Table 5. Band gap of some solids
Material	E_g (eV)
Ce₂Re₃Si₅	0
MgSiP₂	2.03